Measured properties

As measured, C5H7O3N3 (P21/c, 90 K) is found to have a unit cell of 9.42 Å³ per atom.

As measured, KNaSO4 (P3m1) is found to have a unit cell of a = 5.607 Å, c = 7.177 Å, 13.96 Å³ per atom.

NaLiSi2H4O7 (C2/c) was studied experimentally, and its unit cell equals 10.04 Å³ per atom.

As measured, P2W9O31 (P-1, 293 K) is found to have a unit cell of 13.50 Å³ per atom.

Co3Sn1.6In0.4S2 (R-3m) was studied experimentally, and its unit cell equals a = 5.346 Å, c = 13.28 Å.

Sr2Zn3As2O2 (I4/mmm) was studied experimentally, and its unit cell equals c = 18.918 Å.

As measured, Ba2MnS3 (Pnma, 25 K) is found to have a unit cell of a = 8.824 Å, b = 4.341 Å, c = 17.136 Å, 27.35 Å³ per atom.

As measured, Ti0.55Mg0.45N (Fm-3m, film) is found to have a unit cell of a = 4.258 Å.

In0.914Ag0.088Pd0.998 (Pm-3m) was studied experimentally, and its unit cell equals a = 3.24 Å.

As measured, SrCd2Ge2 (I4/mmm) is found to have a unit cell of a = 4.56 Å, c = 11.63 Å, 24.18 Å³ per atom.

As measured, MgZrN2 (Fm-3m) is found to have a unit cell of a = 4.537 Å.

K6Na2MnH24W6O36 (R-3m) was studied experimentally, and its unit cell equals a = 13.038 Å, c = 18.296 Å, 11.97 Å³ per atom.

CaGdAlO4 (I4/mmm) was studied experimentally, and its unit cell equals a = 3.661 Å, c = 11.986 Å.

C4H4NO (P-1, 100 K) was studied experimentally, and its unit cell equals 8.59 Å³ per atom.

As measured, NaTl2RhF6 (Fm-3m) is found to have a unit cell of a = 8.526 Å, 15.49 Å³ per atom.

Mo (Im-3m) was studied experimentally, and its unit cell equals a = 3.136 Å, 15.42 Å³ per atom.

Ag2CuFeF7 (Imma, powder) was studied experimentally, and its unit cell equals a = 7.244 Å, b = 10.474 Å, c = 7.769 Å.

As measured, CaFe2As1.875P0.125 (I4/mmm) is found to have a unit cell of a = 3.898 Å, c = 11.679 Å.

As measured, RbKPdC2 (P-3m1) is found to have a unit cell of a = 5.245 Å, c = 5.285 Å.

AgC4ON2H3 (P21/c, 298 K) was studied experimentally, and its unit cell equals 10.41 Å³ per atom.

As measured, Rb8AlAu3O4 (P212121) is found to have a unit cell of a = 10.434 Å, b = 12.967 Å, c = 13.202 Å, 27.91 Å³ per atom.

As measured, Lu0.99Nd0.01AlO3 (Pnma) is found to have a unit cell of a = 5.324 Å.

Ba1.9Eu0.1Si5N8 (Pmn21) was studied experimentally, and its unit cell equals a = 5.781 Å, b = 6.957 Å, c = 9.385 Å.

As measured, Li2S (Fm-3m) is found to have a unit cell of a = 5.708 Å, 15.50 Å³ per atom.

CaNi2As2 (I4/mmm) was studied experimentally, and its unit cell equals a = 4.053 Å, c = 9.9 Å.

As measured, C14H24Br3CoN4 (P-1, 100 K) is found to have a unit cell of 9.76 Å³ per atom.

As measured, RbCuZrS3 (Cmcm, 293 K) is found to have a unit cell of c = 9.813 Å.

As measured, LaPd5 (P6/mmm) is found to have a unit cell of a = 5.3 Å, c = 4.431 Å, 17.97 Å³ per atom.

As measured, Ba2Eu2ZnPtO8 (Pnma) is found to have a unit cell of a = 13.39 Å, b = 5.764 Å, c = 10.387 Å, 14.32 Å³ per atom.

CdH14C5N3Cl3 (C2/c, 100 K) was studied experimentally, and its unit cell equals 10.80 Å³ per atom.

Ba3Cr2O8 (R-3m, 296 K) was studied experimentally, and its unit cell equals a = 5.745 Å, c = 21.388 Å, 15.68 Å³ per atom.

As measured, C7H11NO4 (P21, 100 K) is found to have a unit cell of a = 4.698 Å, b = 14.542 Å, c = 5.527 Å.